The band gap in In2FeS4 amounts to approximately 1.38 eV.

KCuLa2S6 is a semiconductor with a band gap of about 2.4 eV.